TbV2BiO8
Bandgap: 2.62 eV

HfV2
Bandgap: 0 eV

FeVO4
Bandgap: 2.1 eV

Pb5(VO4)3Cl
Bandgap: 2.99 eV

V6O13
Bandgap: 0.12 eV

YVO4
Bandgap: 3.7 eV